Band gap
- silver thioantimonite: 1.8 eV
- antimony(III,V) oxide: 3.26 eV
- cesium antimony iodide: 2.04 eV
- BaSbPt: 0 eV